Ti5Ge3
Band gap: 0 eV

GeS2
Band gap: 3.4 eV

Mn5Ge3
Band gap: 0 eV

EuPt4Ge12
Band gap: 0 eV

Cu2.06Zn1.02Ge0.57Si0.41Se4
Band gap: 1.54 eV

EuH2
Band gap: 1.85 eV